Cu2BaSiSe4's band gap is 2.62 eV.

How wide is the band gap in HfS1.6Se0.4? It's 1.73 eV.

HoMo6Se8 has a band gap of 0 eV. It is a metal.

The valence and conduction bands of silver selenite (Ag2SeO3) are separated by approximately 3.72 eV.

Sn4Se3S has a 0.94 eV band gap.

Lead monoselenide possesses a band gap of 0.27 eV.

SnZrSe3 is known to have a band gap of approximately 1.07 eV.

Li2CdGeSe4 possesses a band gap of approximately 2.5 eV.

How wide is the band gap in ZnCdSe2? It's 2.1 eV.

For calcium selenide (CaSe), the band gap is about 3.85 eV.